PbBi2Te4 is a narrow-gap material whose band gap is about 0.2 eV. For BiI3, E_g = 1.7 eV. The band gap of BaBiBS4 is 2.34 eV. With a band gap of approximately 4.55 eV, Bi(BO2)3 is a wide-gap material. For Bi4Rh, the band gap is zero. GeSbBiTe4 (E_g = 0.2 eV) is a narrow-gap material.